Table 1. Energy gap of some solids
Material	$E_g$ (eV)
LuCu2Si2	0
Ge10Lu5Rh4	0
Lu0.5Er0.5VO4	3.68
ZnLu2S4	3.7
LuCo3B2	0
La3LuSe6	1.26